- CdH16C6Br4N2O (P212121, 296 K): unit cell (experimental) a = 8.632 Å, b = 11.874 Å, c = 13.562 Å, 11.58 Å³ per atom
- Pb3SeO5 (Cmc21): unit cell (experimental) a = 10.538 Å, b = 10.745 Å, c = 5.758 Å, 18.11 Å³ per atom
- CeRu2Si2 (I4/mmm, body-centred tetragonal ThCr2Si2 type): unit cell (experimental) a = 4.197 Å, c = 9.797 Å
- MnGaCoNi (Fm-3m, polycrystal, 340 K): unit cell (experimental) a = 5.81 Å
- KBrF4 (I4/mcm): unit cell (experimental) a = 6.174 Å, c = 11.103 Å, 17.63 Å³ per atom
- Ba3LiOs2O9 (P63/mmc): unit cell (experimental) a = 5.803 Å, c = 14.147 Å, 13.75 Å³ per atom
- Ca2B5H2ClO10 (P1): unit cell (experimental) 10.25 Å³ per atom
- Fe1.014Co0.986 (Im-3m): unit cell (experimental) a = 2.853 Å
- NdMn2Si2 (I4/mmm): unit cell (experimental) a = 3.998 Å, c = 10.51 Å, 16.80 Å³ per atom
- SrPtBi2 (Pnma, orthorhombic LuNiSn2-type, Pnma setting, 296 K): unit cell (experimental) a = 17.072 Å, b = 4.893 Å
- As2.04Se2.25S0.71 (P21/c): unit cell (experimental) b = 9.804 Å
- Lu2AlSi2 (Immm): unit cell (experimental) a = 4.001 Å, b = 5.662 Å, c = 8.416 Å
- Zn4InFeO7 (P63/mmc): unit cell (experimental) c = 33.032 Å
- AlCu (C2/m): unit cell (experimental) 14.03 Å³ per atom
- CaSiO3 (P-1): unit cell (experimental) a = 7.926 Å, b = 7.32 Å, c = 7.065 Å
- La2Mn2Se2O3 (I4/mmm, 100 K): unit cell (experimental) a = 4.127 Å, c = 18.806 Å